The band gap of UPt2Ge2 is 0 eV, as it is metallic.

UFe2Ge2 has no band gap: it is a metal.

For U3Au3Sn4, the band gap is zero.

For U3Ni3Sn4, the band gap is zero.